$E_g$(copper cadmium tin sulfide (Cu₂CdSnS₄)) = 1.38 eV. With a band gap of approximately 2.14 eV, Ga₂Sn₂S₅ is a semiconductor. Pd₂SnU₂ is a metal, with no band gap. The band gap in cadmium tin phosphide (CdSnP₂) amounts to 1.17 eV. Take the band gap of Li₂CdSnS₄ to be 3.26 eV. Co₄La₃Sn₁₃ is a metallic conductor, and has no band gap. Ca₂SnS₄ is known to have a band gap of 2.32 eV. Ca₃Rh₄Sn₁₃ has no band gap: it is a metal. $E_g$(Cu₃LiSn₂O₆) = 2.2 eV. Ge0.825Sn0.175 exhibits a band gap of approximately 0.38 eV.